Values from experiment

[experimental] InSe (P63/mmc): Height above the valence-band maximum of the deep acceptor level in Sb-doped p-type InSe (approximate; crystals doped with 0.05 to 0.5 at.% Sb). The level was attributed to defects formed by Sb atoms between the layers, not to Sb on a Se site: value = 0.4 eV
[experimental] SiC (R3m, 15-layer polytype): Excitonic gap of hexagonal 6H-SiC (P63mc), against 2.9863 eV for rhombohedral 15R-SiC (R3m), both quoted from one 1981 study: going from 15R to 6H widens the gap by 0.037 eV. The value is the 6H gap itself, not the difference: value = 3.023 eV
[experimental] InP (F-43m, 295 K): Depth of the Fe2+/Fe3+ acceptor level of Fe on the In site below the InP conduction-band minimum: thermodynamic position at room temperature, dilute Fe (positive = below the conduction band): value = 0.49 eV
[experimental] GaN (P63mc): Height of the Ni acceptor level above the valence-band top, in GaN with 2.9e18 Ni atoms per cm3: value = 1.4 eV